{"formula": "Mo (Im-3m, roughly, at 293 K, by positron annihilation, on an electron-irradiated sample, for Mo)", "source": "experimental", "positron lifetime in a vacancy [ps]": 190}